{"formula": "Al2O3 (R-3c)", "source": "measured", "unit cell": "a = 4.76 Å, c = 12.99 Å, 8.5 Å³ per atom"}
{"formula": "YFe1.4Mn0.6Si2 (I4/mmm)", "source": "measured", "unit cell": "a = 3.92 Å, c = 10.01 Å"}
{"formula": "LiInP2Se6 (P-31c, powder, 295 K)", "source": "measured", "unit cell": "a = 6.4 Å"}
{"formula": "CaSi2 (R-3m, powder, 6R polytype, hexagonal setting)", "source": "measured", "unit cell": "a = 3.86 Å, c = 30.64 Å"}
{"formula": "Mg0.9985Ti0.9985Cr0.003O3 (R-3)", "source": "measured", "unit cell": "a = 5.05 Å, c = 13.9 Å"}
{"formula": "SnH4S2O10 (P21/c, 293 K)", "source": "measured", "unit cell": "10.9 Å³ per atom"}
{"formula": "BaCdPF (P4/nmm, powder)", "source": "measured", "unit cell": "a = 4.33 Å"}
{"formula": "Nb0.916B2 (P6/mmm, 295 K)", "source": "measured", "unit cell": "a = 3.1 Å, c = 3.31 Å"}
{"formula": "C4H6AsN2IF6 (Pa-3, 100 K)", "source": "measured", "unit cell": "a = 10.11 Å, 12.9 Å³ per atom"}
{"formula": "CuSe3I (R-3m, 293 K)", "source": "measured", "unit cell": "a = 14.04 Å, c = 14.15 Å, 26.8 Å³ per atom"}
{"formula": "LaFeO3 (Pnma)", "source": "measured", "unit cell": "a = 5.56 Å, b = 7.84 Å, c = 5.55 Å, 12.1 Å³ per atom"}
{"formula": "Ca5Au2 (C2/c)", "source": "measured", "unit cell": "31.5 Å³ per atom"}